Ta₅Si₃ is a metallic conductor, and has no bandgap. The conduction band of Sr₂YTaO₆ lies 4.7 eV above its valence band.